Li0.1Zn0.9Ge1.1Ga0.9N3 has a band gap of around 3.1 eV. LiGe₂N₃ has a band gap of 4.16 eV. For Li₂PbGeS₄, E_g = 2.41 eV. For Li₃CaMnN₃, E_g = 1.19 eV. Li₂Pd₃B is a metal, with no band gap. La₅Si₃ has no band gap: it is a metal. It takes about 0.2 eV to lift an electron across the band gap of lanthanum titanium trioxide. For AlLa, the band gap is zero. Lanthanum fluorosulfide (E_g = 2.8 eV) is a semiconductor. The valence and conduction bands of AgLa₃GeS₇ are separated by 2.5 eV.